SnP2S6 is a semiconductor whose energy gap is around 2.3 eV. Cadmium phosphorus triselenide is a semiconductor. Its energy gap is 2.28 eV. LaFe4P12 is a metal, with no energy gap. With an energy gap of approximately 2.58 eV, Rb2CdP2Se6 is a semiconductor. Cadmium diphosphide has a 2.02 eV energy gap. The valence and conduction bands of SrP2 are separated by about 1.3 eV.